The band gap is 0 eV for LaCrGe3, 3.29 eV for TmCrO3, 3.2 eV for CuCrO2 and 0 eV for Cr3Ge.